Experimental results

[measured] CsI (Pm-3m, 4.2 K): elastic constant C11 = 27.37 GPa
[measured] KZnF3 (Pm-3m): elastic constant C11 = 134.5 GPa
[measured] ScTa(PbO3)2 (Fm-3m): elastic constant C11 = 176 GPa
[measured] Fe0.31Ni0.69 (Fm-3m): elastic constant C11 = 233 GPa
[measured] GaAs (F-43m, 300 K): elastic constant C11 = 118.8 GPa
[measured] Mn3Al2(SiO4)3 (Ia-3d, 295 K): elastic constant C11 = 310 GPa
[measured] Te (P3121): elastic constant C11 = 32.57 GPa
[measured] NbSi2 (P6422): elastic constant C11 = 380.2 GPa
[measured] MnSi (P213, cubic B20, 300 K): elastic constant C11 = 316.5 GPa
[measured] MgO (Fm-3m, rocksalt): elastic constant C11 = 297.1 GPa
[measured] YAl3(BO3)4 (R32, 295 K): elastic constant C11 = 404.7 GPa
[measured] BN (P63/mmc, hexagonal layered): elastic constant C11 = 811 GPa
[measured] Cu (Fm-3m, fcc, 300 K): elastic constant C11 = 168.7 GPa
[measured] Pt1.06Rh0.94 (Fm-3m): elastic constant C11 = 386 GPa
[measured] Cu (Fm-3m, fcc, 300 K): elastic constant C11 = 167 GPa
[measured] Sr (Fm-3m): elastic constant C11 = 17 GPa
[measured] InSb (F-43m): elastic constant C11 = 69.2 GPa
[measured] WC (P-6m2): elastic constant C11 = 720 GPa